Another example is Cu₃TbS₃, with a bandgap of around 1.62 eV.

What is the bandgap of Tb₂Mo₃Si₄? It has none, as it is a metal.

Take the bandgap of SrTb₂S₄ to be 2.88 eV.

K₃Ta₃Si₂O₁₃ has a bandgap of 4.1 eV.

RhTa is a metallic conductor, and has no bandgap.

CrTa₃S₆ is a metal, with no bandgap.

It takes approximately 4.1 eV to lift an electron across the bandgap of barium metatantalate (BaTa₂O₆).

What is the bandgap of CoTa₂? It has none, as it is a metal.

SnTa₃ is a metal, with no bandgap.

TaCuS₃ has a bandgap of 1.24 eV.